| Crystal | E_g (eV) |
|---|---|
| Y4GaSbS9 | 2.06 |
| Y3Ni | 0 |